compound & method & unit cell \\
\hline
SiP2 (Pbam) & experiment & a = 10.08 Å, b = 13.98 Å, c = 3.436 Å \\
NaBiI4O12 (Cc, 273 K) & experiment & 15.65 Å³ per atom \\
CaP2H6O9 (P-1) & experiment & 10.47 Å³ per atom \\
Ga2S3 (Cc, powder) & experiment & a = 11.117 Å, b = 6.404 Å, c = 7.03 Å \\
GdPS (Pnma) & experiment & a = 5.408 Å, b = 5.362 Å, c = 16.742 Å, 20.23 Å³ per atom \\
Tc (P63/mmc, 295 K) & experiment & a = 2.741 Å, c = 4.399 Å \\
LiNd2TlMo4O16 (C2/c) & experiment & 14.03 Å³ per atom \\
Mo2VAlC1.6O0.4 (P63/mmc) & experiment & a = 2.97 Å, c = 18.4 Å \\
H4C6NClO2 (Pna21, 120 K) & experiment & a = 8.274 Å, b = 13.181 Å, c = 5.718 Å, 11.14 Å³ per atom \\
NiH12Cl2O6 (C2/m, 100 K) & experiment & 9.53 Å³ per atom \\
Cu0.6Ni0.4 (Fm-3m, nanostructure, 303 K) & experiment & a = 3.577 Å \\
CaSiPt (P21/c, polycrystal) & experiment & b = 5.81 Å \\